| Compound | E_g (eV) |
|---|---|
| LiH3(SeO3)2 | 4.9 |
| Li3GaN2 | 4.15 |
| Li0.016Ni0.984O | 3.85 |
| Li3VO4 | 3.87 |
| Li3N | 2.2 |
| Li2SnS3 | 2.38 |